| composition | elastic constant C11 [GPa], measured |
|---|---|
| NaClO3 (P213, at 298 K, by ultrasonic pulse superposition, on a single crystal) | 49 |
| Cd (P63/mmc, 300 K) | 114.5 |
| AlAs (F-43m, film) | 119.9 |
| C (Fd-3m, doped, diamond) | 1082 |
| LiYF4 (I41/a) | 121 |
| Ti3Nb2 (Im-3m, 298 K) | 156.5 |
| Na0.968Ca0.032Al0.968Mg0.032Si2O6 (C2/c) | 265.4 |
| Co (P63/mmc) | 306 |
| RbBr (Fm-3m, 300 K) | 31.07 |
| Th (Fm-3m, 300 K) | 75.3 |
| PbS (Fm-3m, 300 K) | 124 |
| ZnSe (F-43m) | 82.8 |
| Y3Ga5O12 (Ia-3d) | 290.3 |
| AlAs (F-43m, film) | 118.9 |
| SiO2 (P42/mnm) | 455 |
| CoAl2O4 (Fd-3m) | 290.5 |